compound, source, value [1/GPa]
"MgB2 (P6/mmm, powder, 295 K): Linear compressibility along c, -(1/c) dc/dP (positive means c shrinks under hydrostatic pressure), from a fit to room-temperature data up to about 12 GPa", experimental, 0.003
"FeSb2 (Pnnm, powder, along b): Linear compressibility of the b axis (Pnnm, b = 6.53 A) under hydrostatic pressure (not biaxial strain), -(1/b)(db/dP) at zero pressure from data up to 7.14 GPa; positive means the axis shortens on compression", experimental, 0.00339
"ReB2 (P63/mmc, powder, 298 K): Initial change of the axial ratio c/a per GPa of hydrostatic pressure (positive means c/a rises): linear term of a quadratic fit over 0 to 41.8 GPa at 25 degC, with c/a = 2.577 at zero pressure", experimental, 0.0013
"AsS (C2/c, C2/c setting): Linear compressibility of beta-As4S4 along b (9.334 A, C2/c setting) at zero pressure, -(1/b) db/dP, positive for shrinking, from hydrostatic data to 2.86 GPa", experimental, 0.032
"KOs2O6 (Fd-3m): volume compressibility, -(dV/V0)/dP", experimental, 0.00726